composition & method & value [J/m^2] \\
\hline
SiC (P63mc, 6-layer polytype, (10-10) face): Energy needed to cleave single-crystal 6H-SiC along the prismatic (10-10) plane, per unit crack area (positive = energy cost, +/- 0.3). It covers both new faces, so it is about twice the surface energy. The faces are bare and freshly cleaved, not hydrogen-capped & experiment & 7.5 \\